NiHf2 is metallic, so its bandgap is 0 eV.

KHfCuS3 is characterized by a bandgap of around 1.7 eV.